Values from experiment

formula & method & band gap [eV] \\
\hline
Cd0.56Zn0.44Se (F-43m, ellipsometry) & experiment & 2.07 \\
Al0.75Ga0.25N (P63mc, wurtzite, deep-UV photoluminescence, 300 K) & experiment & 5.25 \\
Na2In2GeS6 (Cc, powder, UV-vis diffuse reflectance, 298 K) & experiment & 3.17 \\
ZnTe (F-43m, 298 K) & experiment & 2.29 \\